AgRhO2 has a gap of 1.7 eV. The gap in Ni0.5Zn0.5Fe2O4 amounts to 2.02 eV. CuWO4 is a semiconductor whose gap is 2.3 eV. The valence and conduction bands of Ca5(PO4)2(SiO4) are separated by 5.16 eV. The gap in BaAlBO3F2 amounts to 7.52 eV. For Lu2SiO5, $E_g$ = 6.6 eV.